Another example is LiGaSe2, with a band gap of around 3.57 eV. Take the band gap of Pb2Ge(SeO3)4 to be around 4.1 eV. Another example is EuSe, with a band gap of 1.8 eV. Eg(Li2Cd3(SeO3)4) = 4.88 eV.